Cadmium gallium oxide has a wider band gap (3.5 eV) than KTiAsO5 (3.29 eV). Sm4Se3O4 is characterized by a band gap of 1.9 eV. NdNiO3 is a narrow-gap material. Its band gap is 0.2 eV.